SrSi6N8 is a wide-gap material with a band gap of 3.6 eV. It takes 4.56 eV to lift an electron across the band gap of Y4AlSiNO8. The valence and conduction bands of Sr3SiO are separated by 0.84 eV. Rh4Sc5Si10 has no band gap: it is a metal.